Some typical values of the band gap are 2.88 eV for CsPbBrCl2, 0.37 eV for triniobium octabromide (Nb3Br8), 2.74 eV for rubidium germanium bromide, 2.67 eV for Cs3Bi2Br6.75Cl2.25, 3.14 eV for Rb2SnBr3Cl3 and 2.13 eV for Cs3Bi2Br4.44I4.56.